The band gap of Li3SrMnN3 (1.11 eV) is narrower than that of CaNbO2N (2.0 eV). Mn0.55Zn0.45GeN2 is a semiconductor with a band gap of 2.6 eV. The accepted value for the band gap of ThNCl is 3.79 eV.